For erbium chromite (ErCrO₃), E_g = 3.28 eV.

Going from Sr0.93La0.07TiO3 to antimony tetroxide (SbO₂), the band gap rises from 3.15 eV to 3.26 eV.

Silver indium oxide's band gap is approximately 1.92 eV.

Take the band gap of TiSnO₃ to be about 1.82 eV.

The conduction band of Ag₂Mo₃Te₃O₁₆ lies 2.85 eV above its valence band.